Values from experiment

Measurements on NbSe1.6S0.4 (P63/mmc) yield a unit cell of a = 3.42 Å, c = 12.474 Å. Measurements on TbSi2Ni10 (P4/nmm) yield a unit cell of a = 8.197 Å, c = 4.667 Å, 12.06 Å³ per atom. By experiment, one obtains for K4Fe3F12 (R-3m, 296 K) a unit cell of a = 5.765 Å, c = 28.086 Å, 14.18 Å³ per atom. By experiment, one obtains for C8H20Br8N2Pb (P-1, 296 K) a unit cell of 14.24 Å³ per atom.